## Gd1.9Tb0.1O2S (P-3m1, doped, hexagonal, UV-vis diffuse reflectance)
Experimental results
optical gap: 3.89 eV

## Mo0.5W0.5Se2 (P63/mmc, monolayer, photoluminescence, 12 K)
Experimental results
optical gap: 1.63 eV